Values from experiment

According to lab measurements, LaBaNiO4 (I4/mmm, powder, tetragonal K2NiF4 type, 295 K) has a unit cell of a = 3.855 Å, c = 12.789 Å.
According to lab measurements, ScZnPt (Cmcm) has a unit cell of a = 4.253 Å, b = 9.184 Å, c = 5.233 Å.
In the laboratory, C12H11Cl3CoN6 (P-1, 100 K) shows a unit cell of 11.87 Å³ per atom.
According to lab measurements, CePdAl3 (Cmcm, orthorhombic, Cmcm setting, 300 K) has a unit cell of a = 6.378 Å.
According to lab measurements, YBa2Cu3.95Li0.05O8 (Cmmm) has a unit cell of a = 3.868 Å.
In the laboratory, Bi2TeSe2 (R-3m) shows a unit cell of a = 4.219 Å, c = 29.511 Å.
According to lab measurements, NbIr3 (Pm-3m) has a unit cell of a = 3.893 Å, 14.75 Å³ per atom.
In the laboratory, La2ZnTiO6 (P21/c, ceramic, monoclinic B-site ordered perovskite P21/n) shows a unit cell of a = 7.894 Å, b = 5.596 Å, c = 5.58 Å.
In the laboratory, Ca0.88Y0.12F2.12 (Fm-3m, 293 K) shows a unit cell of a = 5.488 Å.
In the laboratory, CeCO3F (P-62c) shows a unit cell of a = 7.16 Å, c = 9.79 Å, 12.07 Å³ per atom.
In the laboratory, Nd(BO2)3 (C2/c) shows a unit cell of c = 6.37 Å.
In the laboratory, Al2CuCl8 (P21/c) shows a unit cell of 27.25 Å³ per atom.
According to lab measurements, CeNi2 (Fd-3m) has a unit cell of a = 7.248 Å, 15.87 Å³ per atom.
According to lab measurements, KMo3P2O14 (P21/m) has a unit cell of 13.54 Å³ per atom.
In the laboratory, KNaWO2F4 (P4/nmm, 100 K) shows a unit cell of a = 5.864 Å, c = 8.491 Å.
In the laboratory, SnSe (Pnma, powder, 295 K) shows a unit cell of a = 11.516 Å, b = 4.151 Å, c = 4.446 Å.